| Crystal | $E_g$ (eV) |
|---|---|
| GeZr3 | 0 |
| CsSn0.66Ge0.34Br3 | 1.9 |